Values from experiment

Experiments find that Ba2YTaO6 (Fm-3m, powder, diffuse reflectance) has a band gap of 4.6 eV.
Experiment gives NbO2F (Pm-3m) a band gap of 3.2 eV.
Experiments find that UNiSn (F-43m, activated electrical resistivity) has a band gap of 0.12 eV.
Experiment gives SrY2O4 (Pnma, vacuum-ultraviolet reflectance) a band gap of 6.1 eV.
Experiments find that Zn(InSe2)2 (I-42m, optical absorption, 293 K) has a band gap of 1.82 eV.
Experiment gives Al0.6Ga0.4N (P63mc, wurtzite, optical transmission, 295 K) a band gap of 4.72 eV.
Experiment gives CsMgCl3 (P63/mmc) a band gap of 8.5 eV.
Experiments find that Li2O (Fm-3m) has a band gap of 8.0 eV.
Experiments find that BaTa2V2O11 (R-3m, powder, UV-vis diffuse reflectance) has a band gap of 2.36 eV.
Experiment gives BiOBr0.375I0.625 (P4/nmm, diffuse-reflectance absorption edge) a band gap of 1.76 eV.
Experiment gives Sr5Ta4O15 (P-3m1, powder, optical absorption) a band gap of 4.51 eV.
Experiment gives NbNO (P21/c, film) a band gap of 2.1 eV.
Experiment gives SrCaTa2(NO2)2 (I4/mcm, diffuse reflectance) a band gap of 2.35 eV.
Experiments find that MnZn(GeN2)2 (Pna21, diffuse reflectance) has a band gap of 2.6 eV.
Experiment gives Lu2S3 (R-3c, optical absorption edge, 295 K) a band gap of 3.44 eV.
Experiments find that ZnCu2GeSe4 (I-4, powder, diffuse reflectance) has a band gap of 1.38 eV.